The accepted value for the gap of Sr3GeOS4 is 4.1 eV. Another example is Sr2ZnGe2O7, with a gap of 4.31 eV.